How wide is the band gap in CuAlBr2Cl2? It's 4.39 eV.

Cs2Au2Br6 has a 1.6 eV band gap.

BiOBr0.375I0.625 is a semiconductor whose band gap is 1.76 eV.

NaBr is an insulator. Its band gap is 7.5 eV.

The conduction band of CuAlBrCl3 lies 4.39 eV above its valence band.

For Cs2TiBr6, $E_g$ = 1.8 eV.